Rb₂Hg₃Sn₂S₈ is a semiconductor with a gap of about 2.4 eV. Cs₂MgSn₃Se₈ is a semiconductor whose gap is around 1.92 eV. What is the gap of CeNi₂Sn₂? It has none, as it is a metal. E_g(ZnSnAs₂) = 0.7 eV. Pb0.8Sn0.2S (E_g = 1.22 eV) is a semiconductor. The accepted value for the gap of Li₂HgSnSe₄ is around 1.93 eV. For Li₂ZnSnSe₄, E_g = 2.0 eV. La₃Ir₄Sn₁₃ has a gap of 0 eV. It is a metal. The gap of SnB₂O₃F₂ is approximately 5.1 eV. The gap in SiSn₂S₄ amounts to approximately 2.0 eV.